The gap is 0 eV for YbPd, 2.61 eV for CsYbZnS3, 0 eV for Yb, 0 eV for YbAs, 0 eV for YbGa5Co, 0 eV for YbAgGe, 0 eV for YbNi4P2, 0 eV for YbNi4As2, 1.0 eV for YbS and 1.35 eV for YbSe.